| Crystal | Forbidden gap (eV) |
|---|---|
| Gd2Sn2O7 | 4.9 |
| V2PbO6 | 2.6 |
| Bi4Ti3O12 | 3.1 |
| SnB2O3F2 | 5.1 |
| SrGeO3 (Pm-3m) | 2.7 |
| LaSO | 2.56 |
| Bi3TiNbO9 | 3.1 |
| NaV2O5 | 0.9 |
| BiOCl | 3.22 |
| Pr2Ru2O7 | 0.25 |